In8S2.82Te12.18 possesses a gap of about 1.12 eV. Take the gap of CuInTe2 to be 0.95 eV. Consider AgGaTe2, which has a gap of around 1.32 eV. With a gap of 1.43 eV, Rb2TeI6 is a semiconductor. It takes around 0.77 eV to lift an electron across the gap of AuIn5Te8. For ZrTe5, the gap is about 0.07 eV. Cu2Te has a gap of around 1.04 eV. Te2Pd is a metal (Eg = 0 eV). It takes around 3.9 eV to lift an electron across the gap of Ca2CdTeO6. K2ZnTe2 is a semiconductor. Its gap is 3.0 eV.